For Ag₂SO₄, the gap is around 3.86 eV.

Li₃CuO₃ has a gap of 0.88 eV.

For BiTaO₄, the gap is 2.7 eV.

La₃SnGa₅O₁₄'s gap is about 4.6 eV.

Consider Cu₆Ge₆O₁₈, which has a gap of about 3.47 eV.

How wide is the gap in Na0.5Bi2.5Nb2O9? It's about 3.46 eV.

The conduction band of CeNbO₄ lies 3.25 eV above its valence band.

Y₄Ti(SeO)₄ is a narrow-gap material whose gap is about 0.32 eV.

Take the gap of SrY₂O₄ to be about 6.1 eV.

For CaFe₂O₄, E_g = 1.9 eV.